CsSnCl1.5Br1.5 is a semiconductor whose band gap is around 2.26 eV. The valence and conduction bands of Ca3Fe2Cl2O5 are separated by approximately 2.08 eV. Another example is RbGeCl3, with a band gap of 3.9 eV. Cs3Sb2Cl9's band gap is approximately 3.0 eV.